Measured properties

composition & method & value [MPa/K] \\
\hline
MgF2 (P42/mnm): Clapeyron slope dP/dT of the boundary between rutile-type and CaCl2-type MgF2, between 300 and 700 K; positive means the transition pressure rises with temperature & experiment & 8.7 \\